Band gap
- UPd2Ga: 0 eV
- Ga0.997B0.003Se: 1.96 eV